Forbidden gap
- Sr2SnSe3F2: 2.24 eV
- LaSF: 2.8 eV
- Sr3Ti2O5F4: 3.51 eV
- LiF: 13.7 eV
- GdSF: 2.53 eV
- Pb2TiOF(SeO3)2Cl: 3.34 eV
- LiYF4: 10.3 eV
- KBe2BO3F2: 8.43 eV
- KF: 10.8 eV
- Na3Sn2ClF6: 3.88 eV